## BaTiO3 (Pm-3m, powder): Formation enthalpy of the TiO2 partial Schottky defect (a Ti vacancy with its two compensating O vacancies, not an isolated vacancy) in BaTiO3 equilibrated in air at high temperature; positive means it costs energy
Measured results
value: 2.89 eV

## CuInS2 (I-42d, film): Main band-edge photovoltage onset with under 1 at.% Zn, unchanged from the 1.48 eV band gap of undoped CuInS2; Zn adds only a weak sub-gap tail down to about 1.40 eV
Measured results
value: 1.48 eV

## MoSe2 (P63/mmc, film, 7 nm): Energy of the A-exciton absorption peak (direct transition) of one MoSe2/WSe2 superlattice period, each block about five layers thick; five-layer MoSe2 alone has 1.57 eV and WSe2 alone 1.66 eV
Measured results
value: 1.59 eV

## Al2GaN3 (P63mc, film, 300 K): Photon energy of the room-temperature luminescence peak assigned to an electron falling from a shallow donor to the isolated, triply negative cation (Al/Ga) vacancy in Si-doped Al0.66Ga0.34N, whose band-edge emission lies at 5.10 eV. It is an optical transition energy, not a formation energy
Measured results
value: 2.84 eV

## CdS (P63mc, 903 K): Second ionisation energy of the sulfur vacancy in CdS (the +/2+ level, positive as depth below the conduction-band edge), estimated through a defect model from dark conductivity measured in sulfur vapour near 630 °C
Measured results
value: 0.48 eV

## Ga2O3 (C2/m, film, 305 K): Height above the valence band maximum (positive = above the band edge) of a minority hole trap seen in beta-Ga2O3 only after nitrogen doping, at 3.1e15 cm-3 for 2e16 cm-3 of N. It is not the main N acceptor, and its atomic configuration is unidentified
Measured results
value: 1.3 eV

## In2O3 (R-3c, powder): Band gap of the unchanged corundum-type R-3c In2O3 (+/-0.3 eV), against 2.87 eV for the Pbcn polymorph measured in the same way
Measured results
value: 3.1 eV

## CaS (Fm-3m): Approximate depth of the shallow electron trap attributed to sulfur vacancies in CaS, measured down from the conduction band edge (positive means below the edge)
Measured results
value: 0.26 eV